Sr0.95Ti0.995Cu0.005O3
Band gap: 3.3 eV

TiS3
Band gap: 1.07 eV